Measured properties

GaSe (P-6m2, epsilon (2H) layered polytype, 294 K): E'' 208.7 cm-1 mode, dlnv/dP by measurement -> value 2.06 1e-2/GPa